| Compound | Band gap (eV) |
|---|---|
| Ga0.90In0.10Se | 1.92 |
| LaInPt | 0 |
| Pd₂HfIn | 0 |
| indium monobromide | 2.13 |
| UAu₂In | 0 |
| indium(II) telluride (InTe) | 0.22 |